InGaS₃'s bandgap is around 2.73 eV.

What is the bandgap of Al0.2Ga0.8Sb? It is approximately 0.94 eV.

Strontium thiogallate (E_g = 4.4 eV) is a wide-gap material.

Al0.2Ga1.8O3 is known to have a bandgap of 4.79 eV.

Going from ZnGa₆Pb₅S₁₅ to Ga₄B₂O₉, the bandgap rises from 2.32 eV to 4.46 eV.

Mercury gallium selenide (HgGa₂Se₄) and (Al0.11Ga0.89)2O3 have bandgaps of 1.95 and 4.88 eV, respectively.

For gallium(III) phosphate, the bandgap is 7.1 eV.

The conduction band of copper gallium ditelluride lies 1.23 eV above its valence band.